composition & method & unit cell \\
\hline
Fe2.41Al0.36O4 (Fd-3m) & experiment & a = 8.34 Å \\